Table 5. Bandgap of some solids
Material	$E_g$ (eV)
EuPdIn	0
Bi₂InNbO₇	2.7
Sr₂InO₃CuSe	1.88
CsInSe₂	2.81